| Material | Eg (eV) |
|---|---|
| Sr2NiTeO6 | 3.71 |
| AgTlTe2 | 0.6 |